Another example is CuLa3GeSe7, with a forbidden gap of 2.0 eV.

Consider KBiSe2 (alloy), which has a forbidden gap of approximately 0.84 eV.

Pb2VO2(SeO3)2Cl exhibits a forbidden gap of 2.41 eV.

It takes approximately 2.05 eV to lift an electron across the forbidden gap of GaSe.